What is the band gap of Na3Si17? It has none, as it is a metal.

CePtSi3 is a metallic conductor, and has no band gap.

Triuranium disilicide (U3Si2) has a band gap of 0 eV. It is a metal.

Mn15Si26 is characterized by a band gap of around 0.7 eV.